Measured properties

| composition | unit cell, experimental |
|---|---|
| SrCaSn (Pnma) | a = 8.421 Å, b = 5.168 Å, c = 9.685 Å |
| CoP4H24C6N2O16 (P21/c, 100 K) | 8.12 Å³ per atom |
| Cr0.83Al0.17N (Fm-3m, film) | a = 4.155 Å |
| YCuS2 (Pnma) | a = 13.453 Å, b = 3.981 Å, c = 6.291 Å |
| SiC (R3m) | a = 3.079 Å, c = 67.996 Å, 10.34 Å³ per atom |
| MgAlB4 (P6/mmm, powder, 298 K) | a = 3.047 Å, c = 6.724 Å |
| TaSiAs (P4/nmm) | a = 3.499 Å, c = 7.857 Å, 16.03 Å³ per atom |
| KPrTe4 (P4/nbm) | c = 8.746 Å |
| GeBr4 (P21/c, 93 K) | 34.68 Å³ per atom |
| V3Ir0.5Co0.5 (Pm-3n) | a = 4.742 Å |
| Cu0.93Cd2.15In0.93Se4 (F-43m) | a = 5.96 Å |
| BaCo2As2 (I4/mmm, ThCr2Si2-type tetragonal) | a = 3.958 Å, c = 12.67 Å |
| PBr7 (Pnma) | a = 9.35 Å, b = 7.94 Å, c = 14.69 Å, 34.08 Å³ per atom |
| Fe2C (Pnnm, nanostructure) | c = 2.83 Å |
| Sr2VN3 (C2/c, powder) | a = 5.71 Å, b = 10.952 Å, c = 12.288 Å |
| Na5Yb(WO4)4 (I41/a, 300 K) | a = 11.396 Å, c = 11.293 Å |
| Co3In2S2 (R-3m) | a = 5.32 Å, c = 13.68 Å |
| Ta2CrB2 (P4/mbm, powder) | a = 5.905 Å, c = 3.231 Å |
| CoCr0.5Dy0.025Fe1.475O4 (Fd-3m) | a = 8.365 Å |
| Mn2V2O7 (C2/m) | a = 6.71 Å, b = 8.726 Å, c = 4.97 Å |
| Ba3Lu4O9 (R3) | a = 6.03 Å, c = 24.753 Å |
| YbPdMg (Pnma) | c = 8.505 Å |
| Cs2RbDyF6 (P21/c) | 22.31 Å³ per atom |
| RbGeB3O7 (Pna21, 293 K) | a = 9.352 Å, b = 9.457 Å, c = 6.962 Å, 12.83 Å³ per atom |
| Mn3GaN (Pm-3m) | a = 3.898 Å, 11.85 Å³ per atom |
| CaV2O5 (Pmmn) | a = 3.6 Å |
| Ni3In2S2 (R-3m, shandite, hexagonal setting, 300 K) | a = 5.37 Å, c = 13.53 Å |
| Na0.93Li0.07Al0.89Fe0.07Mn0.06As0.99O4.07H0.07F0.90 (C2/c) | a = 6.574 Å, b = 8.505 Å, c = 7.019 Å |
| H5C6NO3 (P21/c, 90 K) | 9.34 Å³ per atom |
| GdGaO3 (Pnma, 295 K) | a = 5.537 Å |
| La1.3Ba0.7NiO4 (I4/mmm) | a = 3.853 Å, c = 12.877 Å |
| WAs2 (C2/m, powder) | a = 9.085 Å, b = 3.318 Å, c = 7.69 Å |